Laboratory data

composition, source, refractive index
"ZnO (P63mc, film, 97 nm, at 632 nm, wurtzite)", measured, 1.98
"AgCl (Fm-3m, at 1000 nm, 293 K)", measured, 2.0224
Al0.65Sc0.35N (P63mc), measured, 2.32
"CuI (F-43m, at 671 nm)", measured, 2.313
"Sr0.477Ca0.523SiO3 (C2/c, at 589 nm, least principal value)", measured, 1.6045
"Ni(HO)2 (P-3m1, at 589 nm, in the basal plane)", measured, 1.759
"MgSiO3 (P21/c, at 589 nm, least principal value)", measured, 1.651
"CsAlTiO4 (Imma, at 589 nm, least principal value)", measured, 1.716
"PbTiO3 (P4mm, ceramic, at 633 nm, 300 K)", measured, 2.668
"AgCl (Fm-3m, at 500 nm, 297 K)", measured, 2.0965
"C2H10N2O5 (P21212, at 589 nm, least principal value)", measured, 1.438
"KY(WO4)2 (C2/c, at 1060 nm, greatest principal value)", measured, 2.053
"MoS2 (R3m, 3-layer polytype, at 760 nm, in the basal plane)", measured, 4.6
"CaMgSiO4 (Pnma, at 589 nm, least principal value)", measured, 1.639
"AgCl (Fm-3m, at 10500 nm, 297 K)", measured, 1.978
"Li2SO5H2 (P21, powder, at 589 nm, greatest principal value)", measured, 1.487
"Li3PO4 (Pmn21, at 589 nm, middle principal value)", measured, 1.557
"Be2BH3O5 (P63, at 589 nm, in the basal plane)", measured, 1.5804
"Al0.411Ga0.589As (F-43m, at 825 nm, 293 K)", measured, 3.331
"Na2MgC2O6 (R-3, at 589 nm, in the basal plane)", measured, 1.605
"Ca1.000Mg0.002Mn0.001Fe0.001Al0.004Ti0.001Si0.994O3 (P-1, at 589 nm, greatest principal value, 298 K)", measured, 1.631
"Y3Al5O12 (Ia-3d, at 595.4 nm)", measured, 1.832
"Ba0.872Ca0.983Sr0.147C2O6 (P321, at 589 nm, along c)", measured, 1.527
"SrSiO3 (C2/c, at 589 nm, least principal value)", measured, 1.599
"Tl3AsS4 (Pnma, at 10600 nm, greatest principal value)", measured, 2.542
"Na2SO4 (Fddd, at 589 nm, least principal value)", measured, 1.471
"Ge3Pb5O11 (P3, at 632.8 nm, in the basal plane)", measured, 2.12
"Rb2Mg2S3O12 (P213, powder, at 589 nm)", measured, 1.556
"Li2B4O7 (I41cd, at 633 nm, along c)", measured, 1.552
"N2H8BeF4 (Pnma, powder, at 589 nm, least principal value)", measured, 1.397
"BaB2O4 (R3c, at 1045 nm, in the basal plane)", measured, 1.6546
"KFeSi3O8 (P-1, at 589 nm, least principal value)", measured, 1.585